Reported measurements

GaAs (F-43m): Activation energy Q for diffusion of sodium in n-type GaAs (2e17 cm-3), D = 1.22 exp(-Q/kT) cm2/s, below 637 degC; for the slower of two diffusion components, in which Na acts as an acceptor (positive Q: diffusion speeds up on heating) | measured | value 1.65 eV